Cadmium gallium selenide and Gd₂SeO₂ have gaps of 2.43 and 3.6 eV, respectively. Cs₂Ga₂Se₅ has a gap of 2.08 eV. With a gap of 1.96 eV, BaGdCuSe₃ is a semiconductor. Cd0.45Mg0.55Se possesses a gap of 2.82 eV. For tantalum(IV) selenide (TaSe₂), the gap is zero. Consider barium selenide (BaSe), which has a gap of 3.7 eV. For PbTaSe₂, the gap is zero. Another example is Ba₂Cr₄GeSe₁₀, with a gap of 0.64 eV. Mercury indium selenide (HgIn₂Se₄)'s gap is 1.45 eV.